Table 3. Bandgap of some solids
Material	$E_g$ (eV)
Xe	9.3
Y2O2S	4.7
YNiBC	0
LiYF4	10.3
Y6Si2.5S14	2.4
YGa2	0
AgY	0
Ir2Y3	0
YCo9Si4	0
Re2Y	0